Reported measurements

- PtO2 (P42/mnm): Unit-cell volume (two formula units) of PtO2 in the orthorhombic CaCl2-type phase (beta-PtO2, Pnnm), the distorted form of rutile (absolute value): value (measured) 63.83 A^3
- LaNbO4 (C2/c): Unit-cell volume (4 formula units) at 3.26 GPa hydrostatic pressure, down from 332.81 A^3 at room pressure: value (measured) 323.59 A^3
- Sb2Se3 (Pnma): Volume of the seven-coordinate Sb(2)X7 polyhedron (X = S, Se) at the sulfur end of the Sb2Se3-Sb2S3 series; it shrinks steadily from 38.8 cubic angstroms at the selenium end as S replaces Se: value (measured) 34.1 A^3
- MgTi2O5 (Cmcm): Volume of the conventional cell (four formula units) of a cation-disordered crystal at a hydrostatic pressure of 7.51 GPa, down from 365.06 A^3 at zero pressure: value (measured) 349.54 A^3
- TiCoSb (F-43m, polycrystal): Cubic unit-cell volume of TiCoSb holding Co vacancies (about 2% by EDS, made with 4% excess Sb). It is smaller than the 203.72 A^3 of the stoichiometric sample with no Co vacancies in the same study, a contraction of about 0.08% that the authors attribute to the Co vacancies: value (measured) 203.55 A^3
- KBe2BO3F2 (R32, powder, 295 K): Volume of the hexagonal cell (three formula units) at 9.7 GPa hydrostatic pressure, down from 316.0 A^3 at ambient pressure: value (measured) 262.8 A^3
- MnAs (Pnma, film, 318 K): Unit-cell volume (four formula units) of orthorhombic Pnma MnAs at 318 K in a film held in tension in the (001) plane by its substrate (stress below 0.1 GPa). Unstrained bulk has 134 A^3, so in-plane tension expands the cell: value (measured) 135.3 A^3
- LaGaO3 (R-3c): Volume of one LaO12 polyhedron (volume per formula unit less the GaO6 octahedron) in R-3c LaGaO3 at a hydrostatic pressure of 2.356 GPa; absolute value, just above the transition from Pbnm: value (measured) 48.024 A^3
- ZnCu2SnSe4 (I-4, powder): Change in the tetragonal unit-cell volume of kesterite Cu2Zn(Sn1-xGex)Se4 as x goes from 0 to 1 (all Sn replaced by Ge), linear in x; negative means the cell shrinks: value (measured) -20.03 A^3
- LaOF (R-3m): Room-temperature volume of two formula units of tetragonal P4/nmm LaOF, larger than the 95.82 A^3 of two formula units of rhombohedral R-3m LaOF (Zachariasen's cells): value (measured) 97.67 A^3
- Ba2BiSbO6 (R-3, powder, 295 K): Volume of the primitive R-3 cell (one formula unit, 10 atoms) at 295 K with half of the Ba replaced by Sr (BaSrBiSbO6); it shrinks from 156.14 A^3 in undoped Ba2BiSbO6 at room temperature: value (measured) 151.43 A^3
- Cs2Ni(PS3)2 (P21/c): Unit-cell volume (two formula units) with all Cs replaced by Rb, in isostructural Rb2NiP2S6; down from 579.7 A^3 in Cs2NiP2S6: value (measured) 546 A^3